Some typical values of the band gap are 2.22 eV for BaGa₂GeSe₆, 0 eV for CeFe₂Ge₂, 0.5 eV for ZrGeTe₄, 4.16 eV for LiGe₂N₃, 0.6 eV for CoGeTe, 0 eV for CeCoGe₂, 1.16 eV for GeSe, 0 eV for YCr₆Ge₆, 0.78 eV for Cu₂GeSe₃ and 0 eV for Y₃Pt₄Ge₁₃.